How wide is the gap in Hg₄BiS₂Cl₅? It's 2.52 eV. CsPb₂Cl₅ has a 4.27 eV gap.